Laboratory data

formula & method & band gap [eV] \\
\hline
AlN (P63mc, wurtzite, spectroscopic ellipsometry and photoluminescence, 10 K) & experiment & 6.09 \\
TeO2 (P43212, powder, diffuse reflectance, 295 K) & experiment & 3.69 \\
Cu2O (Pn-3m, film, cuprite, 300 K) & experiment & 2.1 \\
H2Ti3O7 (C2/m, nanostructure, layered trititanate, UV-vis diffuse reflectance) & experiment & 3.65 \\
Bi2W0.25Mo0.75O6 (Pca21, UV-visible absorption edge) & experiment & 2.65 \\
GaSb0.33P0.67 (F-43m, film, room-temperature ellipsometry) & experiment & 1.7 \\
AgInSe2 (I-42d, chalcopyrite, optical absorption, 13 K) & experiment & 1.22 \\
MoO3 (Pnma, nanostructure, orthorhombic alpha-MoO3, UV-Vis spectroscopy) & experiment & 2.85 \\